## Cu (Fm-3m, give or take 5, for Cu)
Experimental results
positron lifetime in a vacancy: 180 ps